Table 3. Band-gap energy of some solids
Material	Eg (eV)
BaMn₂As₂	0.86
Cs₂MnP₂Se₆	2.19
Yb(MnSb)₂	0.4
PdMn	0